BaHfN2 and BN (hexagonal) have gaps of 2.17 and 5.96 eV, respectively.